Laboratory data

InBO3 (R-3c, along c) by measurement -> refractive index 1.7521